Experiment gives BaSnO3 (Pm-3m, powder, diffuse reflectance) a band gap of 3.15 eV.
Experiment gives GaHO2 (Pnma, nanostructure, UV-vis absorption) a band gap of 4.9 eV.
Experiment gives P0.3As0.7 (Cmce, absorption edge from polarised infrared reflection) a band gap of 0.26 eV.
Experiments find that CuI (F-43m, film, 300 nm, Tauc plot of transmittance) has a band gap of 3.02 eV.
Experiments find that CaNb2Bi2O9 (Cmc21, powder, UV-visible absorption edge) has a band gap of 3.46 eV.
Experiments find that In0.82Ga0.18As (F-43m, photoluminescence, 12 K) has a band gap of 0.54 eV.
Experiment gives Sn0.985In0.015Se2 (P-3m1, 18-layer polytype, diffuse reflectance) a band gap of 1.0 eV.
Experiment gives Cu2ZnGeS4 (I-4, optical transmission, 10 K) a band gap of 2.11 eV.
Experiment gives Sb2S3 (Pnma, film, crystalline Sb2S3 (annealed), external quantum efficiency onset) a band gap of 1.65 eV.
Experiments find that Zn0.07Cd0.93S (P63mc, Schottky-diode photocurrent threshold, 295 K) has a band gap of 2.5 eV.
Experiments find that Ti0.944Zr0.056O2 (I41/amd, nanostructure, diffuse reflectance) has a band gap of 3.28 eV.
Experiments find that WS2 (R3m, film, 1 layer, UPS and inverse photoemission) has a band gap of 2.43 eV.
Experiment gives FeSi (P213, cubic B20, infrared reflectivity) a band gap of 0.07 eV.
Experiments find that ZnCr2Se4 (Fd-3m, cubic normal spinel, optical, 300 K) has a band gap of 1.28 eV.
Experiments find that BaTiS3 (P63cm, quasi-1D hexagonal, optical absorption) has a band gap of 0.28 eV.
Experiment gives GaSe (P63/mmc, film, 1 layer, scanning tunnelling spectroscopy, 77 K) a band gap of 3.5 eV.
Experiment gives VAl(TeO4)2 (P21/c, UV-vis diffuse reflectance) a band gap of 2.9 eV.
Experiments find that In2HgS4 (Fd-3m, optical transmission, 300 K) has a band gap of 1.64 eV.
Experiments find that SnH5CI2.3Br0.7N2 (Amm2, film, wavelength of the band-edge photoluminescence peak) has a band gap of 1.62 eV.
Experiment gives Cu1.8Ag0.2CdSnS4 (I-42m, film, external quantum efficiency onset of a solar cell) a band gap of 1.41 eV.
Experiment gives RhTeCl (Cm, transmission EELS onset, 295 K) a band gap of 0.7 eV.
Experiment gives BaCuSeF (P4/nmm, optical measurement) a band gap of 3.0 eV.
Experiment gives AlCuS2 (I-42d, optical, 300 K) a band gap of 3.49 eV.
Experiment gives Eu4O4Se3 (P21/c, powder, diffuse reflectance) a band gap of 1.26 eV.